Fe5Si3 has a band gap of 0 eV. It is a metal. It takes 1.03 eV to lift an electron across the band gap of Ba3Fe2O5Cu2S2.